Band gap
- Tm2Fe3Si5: 0 eV
- calcium magnesium silicide: 0.26 eV
- CePtSi: 0 eV
- BaGa2SiS6: 3.75 eV
- Mn4Si7: 0.6 eV
- barium silicide (BaSi2): 1.3 eV
- ZrRuSi: 0 eV
- Er2Al3Si2: 0 eV
- Cu6Si6O24H12: 3.8 eV
- La2Rh3Si5: 0 eV